$E_g$(Ni(CN)2) = 2.0 eV.

YNi5 is metallic, so its forbidden gap is 0 eV.